## CoSi (P213, polycrystal, 1323 K): Solubility limit of Al replacing Si in B20 CoSi at 1050 °C, in at.% of all atoms (x of about 0.23 in CoSi1-xAlx), in equilibrium with B2 Co(Al,Si) and Co2Si
Measured results
value: 11.6 at.% Al

## Rh (Fm-3m, 1123 K): Equilibrium solubility of Al in solid fcc Rh at 850 degC, in atomic percent Al, beyond which the AlRh phase forms (a solubility limit from the measured phase diagram, not an energy)
Measured results
value: 6 at.% Al